When MgSiO3 (R-3) is measured, the transverse speed of sound is 5.84 km/s.
When Al (Fm-3m, polycrystal, 295 K) is measured, the transverse speed of sound is 3.04 km/s.
Researchers measured SiO2 (P42/mnm, at room temperature, by ultrasonic measurement, on a sintered polycrystal) and found that its transverse speed of sound is 7.17 km/s.
Researchers measured La (P63/mmc) and found that its transverse speed of sound is 1.51 km/s.